What is the gap of thallium indium disulfide (TlInS2)? It is 2.2 eV. CuInSnSe4 has a 0.71 eV gap. What is the gap of In3Ir? It has none, as it is a metal. U2Pd2In is a metallic conductor, and has no gap. The gap in Ba3In2O5Cu2S0.5Se1.5 amounts to about 1.44 eV. InSbMoO6 ($E_g$ = 2.9 eV) is a semiconductor. Another example is Ba2GdInSe5, with a gap of around 2.24 eV. The accepted value for the gap of Ga0.2In1.8Se3 is 1.98 eV. Going from In2Se3 (R3m) to Li2In2SiS6, the gap rises from 1.35 eV to 3.61 eV.